Table 6. Forbidden gap of some solids
Material	$E_g$ (eV)
Ag	0
AgHgPS4	2.63
KAgPSe3	2.39
Ho2Al3Si2	0
Ti3Al	0
VAl(TeO4)2	2.9